How wide is the bandgap in AgInSnSe4? It's 0.94 eV.

With a bandgap of about 4.2 eV, BaZr0.5Sn0.5O3 is a wide-gap material.

How wide is the bandgap in Ga4SnSe7? It's approximately 2.55 eV.

SnS1.7Se0.3 possesses a bandgap of approximately 1.87 eV.

Dicalcium stannate (Ca2SnO4) is known to have a bandgap of 5.05 eV.

Rubidium hexachlorostannate(IV) (Rb2SnCl6) has a bandgap of about 4.42 eV.

Take the bandgap of Ba3Sn0.87Bi2.13Se8 to be 0.79 eV.

The conduction band of Sr0.98Ba0.02SnO3 lies 3.97 eV above its valence band.

For tin dichloride (SnCl2), E_g = 3.9 eV.

PtSn is a metal (E_g = 0 eV).